Strontium metaplumbate (SrPbO3) exhibits a bandgap of approximately 1.76 eV.

TlPb2Br3I2's bandgap is approximately 2.53 eV.

What is the bandgap of Pb5Sb4S11? It is 1.32 eV.

PbTe0.6Se0.35S0.05 is a narrow-gap material whose bandgap is 0.31 eV.

Pb0.8Sn0.2S exhibits a bandgap of around 1.22 eV.

The valence and conduction bands of Pb0.9Cd0.1I2 are separated by about 2.4 eV.

AuPb2 has no bandgap: it is a metal.

Ag2PbSiS4 is a semiconductor. Its bandgap is approximately 1.87 eV.

Ag5Pb2O6 is a metal (Eg = 0 eV).

The valence and conduction bands of lead chloride (PbCl2) are separated by 4.88 eV.